## Li3N (P6/mmm, in the basal plane): Curie-Weiss effective moment (not an ordered or saturation moment) per Ni dopant in Li2(Li0.929Ni0.071)N, Ni on the linearly coordinated Li site, field perpendicular to c, fitted over 150-300 K; the spin-only effective moment of Ni+ is 1.7 muB
Experimental results
value: 2 muB per Ni

## K(NiSe)2 (I4/mmm): Curie-Weiss effective (paramagnetic, not ordered) moment per Ni in a KNi2Se2 crystal with both 5% K vacancies and 7% Ni vacancies (K0.95Ni1.86Se2), field of 1 kOe in the ab plane; vacancy-free KNi2Se2 is a Pauli paramagnet
Experimental results
value: 0.463 muB per Ni